The valence and conduction bands of Te2P2O9 are separated by 4.3 eV. PbGd2Te4 is known to have a band gap of around 0.46 eV.